Table 5. Band gap of some solids
Material	E_g (eV)
La0.75Y0.25	0
Y2S3	2.58
Y2O3	5.6
Rh3Y7	0
Cs2NaY0.997Ce0.003Br6	6.16
YOs3B2	0